Sc6NiTe2
Bandgap: 0 eV

KSc(SeO3)2
Bandgap: 5.4 eV

NaSc(SeO3)2
Bandgap: 5.5 eV

Sc5Si3
Bandgap: 0 eV

Sr3Sc2Cu2S2O5
Bandgap: 3.14 eV

BaZnGeSe4
Bandgap: 2.46 eV

Hg3Se2Br2
Bandgap: 2.22 eV

Pb3Se2Br2
Bandgap: 1.48 eV

In2Mo15Se19
Bandgap: 0 eV

Rb4Pb(PSe4)2
Bandgap: 2.22 eV